Another example is Tl₂Hg₃Se₄, with a band gap of around 1.57 eV.

TlV₆S₈ has a band gap of 0 eV. It is a metal.

$E_g$(HgTlS₂) = 1.28 eV.

TlInSe₂ has a 1.21 eV band gap.

TlMg is a metal ($E_g$ = 0 eV).

The band gap of Tl₂InGaTe₄ (0.88 eV) is narrower than that of Tl₂S (1.2 eV).

Cs₂AgTlBr₆ exhibits a band gap of about 0.95 eV.

PbTl₂ has a band gap of 0 eV. It is a metal.

The conduction band of Tl₂GeTe₅ lies about 0.17 eV above its valence band.